| Crystal | Bandgap (eV) |
|---|---|
| Zn(OH)F | 3.6 |
| Li₂CO₃ | 7.5 |
| BiYWO₆ | 2.71 |
| NdHfO₂N | 3.4 |
| HfO₂ | 5.8 |
| ScV0.1P0.9O4 | 4.24 |